Table 5. Band gap of some solids
Material	E_g (eV)
CsTaN2	2.2
cesium magnesium triiodide (CsMgI3)	4.8
Cs3Bi2Br4.44I4.56	2.13
tricesium antimonide (Cs3Sb)	1.6
Cs2SnI5.28Br0.72	1.29
Cs2MgGe3Se8	2.04
caesium antimony iodide	2.04
CsPb2Cl3.57Br1.43	4.1
CsHgNCl2O3	3.1
cesium triiodide	1.79